| Material | Band gap (eV) |
|---|---|
| NaZrCuSe3 | 1.0 |
| PtZr | 0 |
| Ba2Hf0.96Zr1.04S6 | 1.92 |
| RhZr | 0 |
| ZrSi | 0 |
| ZrTe5 | 0.07 |